Values from experiment

FeSi (P213, 298 K) was studied experimentally, and its formation enthalpy equals -80.39 kJ/mol.
FeHO2 (Cmc21, at 298 K, by acid-solution calorimetry) was studied experimentally, and its formation enthalpy equals -549.6 kJ/mol.
As measured, YbAl3 (Pm-3m, give or take 0.021, by direct calorimetry) is found to have a formation enthalpy of -130 kJ/mol.
YZn (Pm-3m, powder, 298 K) was studied experimentally, and its formation enthalpy equals -89.79 kJ/mol.
As measured, GdIr2 (Fd-3m, powder) is found to have a formation enthalpy of -210 kJ/mol.
HoBi (Fm-3m, powder, 298 K) was studied experimentally, and its formation enthalpy equals -220.6 kJ/mol.
As measured, SrUO4 (Pbcm) is found to have a formation enthalpy of -1985 kJ/mol.
MnF2 (P42/mnm, powder, 298.15 K) was studied experimentally, and its formation enthalpy equals -855.1 kJ/mol.
As measured, Ag2CrO4 (Pnma, 298 K) is found to have a formation enthalpy of -731.5 kJ/mol.
As measured, RbUO3 (Pm-3m, 298.15 K) is found to have a formation enthalpy of -1521 kJ/mol.
As measured, Ti2FeNi (Pm-3m, 300 K) is found to have a formation enthalpy of -136.8 kJ/mol.
As measured, Cd(HO)2 (P-3m1, at 298 K) is found to have a formation enthalpy of -561.1 kJ/mol.
As measured, NdGa2 (P6/mmm) is found to have a formation enthalpy of -216.3 kJ/mol.
As measured, Cu6As4S9 (P1, at 298 K, by electromotive force measurements) is found to have a formation enthalpy of -434 kJ/mol.
SbClO (P21/c) was studied experimentally, and its formation enthalpy equals -374 kJ/mol.
CuAsS (Pnma, 298 K) was studied experimentally, and its formation enthalpy equals -64.11 kJ/mol.
TeO2 (P41212, 298 K) was studied experimentally, and its formation enthalpy equals -323.3 kJ/mol.
Sc5Si3 (P63/mcm) was studied experimentally, and its formation enthalpy equals -719.1 kJ/mol.
As measured, ZrB2 (P6/mmm, 298 K) is found to have a formation enthalpy of -326.8 kJ/mol.
HfCo (Pm-3m, by direct synthesis calorimetry) was studied experimentally, and its formation enthalpy equals -85.7 kJ/mol.
TaMn2 (P63/mmc, C14 Laves, MgZn2-type) was studied experimentally, and its formation enthalpy equals -43.51 kJ/mol.
As measured, Cu2SnS3 (Cc, powder) is found to have a formation enthalpy of -263.8 kJ/mol.
As measured, Li3BN2 (P42/mnm, give or take 0.029) is found to have a formation enthalpy of -534 kJ/mol.
As measured, Fe3Si (Fm-3m, 298 K) is found to have a formation enthalpy of -103.2 kJ/mol.